Table 8. Band gap of some solids
Material	Eg (eV)
CaB₆	1.0
Ca₃SiO	0.87
CaNi₂	0
CaMg1.42Zn0.58N2	2.8
CaMg₂N₂	3.2
CaFe₂O₄	1.9